Trisodium antimonide (Na₃Sb)'s band gap is 1.1 eV.

Cs2NaLa0.995Ce0.005Br6 is an insulator with a band gap of 5.95 eV.

The band gap is 1.8 eV in NaRhO₂, against 1.0 eV in NaZrCuSe₃.

Going from sodium tantalate to sodium metastannate (Na₂SnO₃), the band gap rises from 4.0 eV to 4.2 eV.

NaSnAs is a semiconductor whose band gap is approximately 0.65 eV.

Table salt is known to have a band gap of approximately 8.7 eV.

NaScTe₂ is a semiconductor whose band gap is approximately 1.2 eV.

V₃PN has no band gap: it is a metal.